Sr2Si5N8 is a wide-gap material. Its band gap is approximately 4.68 eV.

The accepted value for the band gap of Li0.8Zn0.2Ge1.8Ga0.2N3 is about 3.54 eV.

The band gap is 4.2 eV in MnC2(SN)2, against 3.4 eV in GaN.